| Material | Bandgap (eV) |
|---|---|
| La(FeP)₂ | 0 |
| FeAs₂ | 0.2 |
| LaFe0.5Mo0.5O3 | 2.03 |
| Sr₂FeMoO₆ | 0 |